Titanium diboride is metallic, so its band gap is 0 eV.

The conduction band of B4.3C lies approximately 2.09 eV above its valence band.